Reported measurements

Measurements on EuCuAs (P63/mmc) yield a unit cell of a = 4.254 Å, c = 8.274 Å.
Measurements on LaFe4P12 (Im-3) yield a unit cell of a = 7.832 Å, 14.13 Å³ per atom.
By experiment, one obtains for Mg0.3Co0.7Ta2O6 (P42/mnm, 300 K) a unit cell of a = 4.731 Å, c = 9.179 Å.
By experiment, one obtains for Na2Si2O5 (Pna21) a unit cell of a = 8.128 Å, b = 11.977 Å, c = 4.832 Å, 13.07 Å³ per atom.
Measurements on LaGa0.25Si0.75 (Cmcm) yield a unit cell of a = 4.5 Å, b = 11.405 Å, c = 4.061 Å.
By experiment, one obtains for CsAgUS3 (Cmcm, 153 K) a unit cell of b = 15.168 Å.
Measurements on EuGaO3 (Pnma, 295 K) yield a unit cell of a = 5.528 Å.
By experiment, one obtains for ZrMnP (Pnma, orthorhombic TiNiSi-type) a unit cell of c = 7.53 Å.
Measurements on Er2SbO2 (I4/mmm, 293 K) yield a unit cell of c = 13.007 Å.
Measurements on GdNi5 (P6/mmm) yield a unit cell of a = 4.909 Å, c = 3.965 Å, 13.79 Å³ per atom.
Measurements on ErB4Rh4 (I41/acd) yield a unit cell of a = 7.461 Å, c = 14.804 Å, 11.45 Å³ per atom.
By experiment, one obtains for CsAu (Pm-3m) a unit cell of a = 4.258 Å.